| Material | Energy gap (eV) |
|---|---|
| Co2Ge | 0 |
| Fe2Ge2Yb | 0 |
| In2Ge2O7 | 4.43 |
| Na8Mn2(Ge2Se6)2 | 1.95 |